NbNi₂Al is a metal (E_g = 0 eV). Nb₃Al has no forbidden gap: it is a metal. Another example is Nb₂Sn₂O₇, with a forbidden gap of 2.3 eV. For NbS₂, the forbidden gap is zero. Co₂Nb has a forbidden gap of 0 eV. It is a metal. Ti₇₀Nb₃₀ is a metal (E_g = 0 eV). NbAs is metallic, so its forbidden gap is 0 eV. For Nb₂PdS₅, the forbidden gap is zero. SrNb₂V₂O₁₁ possesses a forbidden gap of 2.01 eV. PbBi₂Nb₂O₉ is characterized by a forbidden gap of around 2.88 eV.